ScV0.2P0.8O4
Band gap: 4.18 eV

Sc₃CoC₄
Band gap: 0 eV

Re₂Sc
Band gap: 0 eV

ScCuCa0.03O2
Band gap: 3.9 eV

scandium monosilicide (ScSi)
Band gap: 0 eV

scandium arsenide (ScAs)
Band gap: 0 eV